ThPd₂B₂C is a metal, with no band gap.

ThB is metallic, so its band gap is 0 eV.

B₆Th is a metal ($E_g$ = 0 eV).

Ru₂Th has no band gap: it is a metal.

The accepted value for the band gap of Ba₂ThS₆ is 2.46 eV.

For thorium dicarbide (ThC₂), the band gap is zero.

The band gap of Os₃Th₇ is 0 eV, as it is metallic.

Ir₂Th is a metallic conductor, and has no band gap.

With a band gap of around 2.22 eV, ThSO is a semiconductor.

B₂Ru₃Th has a band gap of 0 eV. It is a metal.